Lu0.5Tm0.5VO4 has a 3.66 eV forbidden gap. The forbidden gap of V3Si is 0 eV, as it is metallic. The accepted value for the forbidden gap of ZrV2O7 is 2.05 eV. Eg(LiVCuO4) = 2.15 eV. Consider ScVO4, which has a forbidden gap of 3.49 eV. V8C7 is a metal (Eg = 0 eV).